Bandgap
- CsZnGdTe3: 2.12 eV
- V2Zn3O8: 2.96 eV
- Zn0.9Mn0.1Ga2Se4: 2.34 eV
- Mg0.27Zn0.73O: 3.92 eV